Values from experiment

- MgCr2O4 (Fd-3m, nanostructure, UV-vis absorbance): band gap (measured) 3.47 eV
- ZrSe2 (P-3m1, optical absorption): band gap (measured) 1.12 eV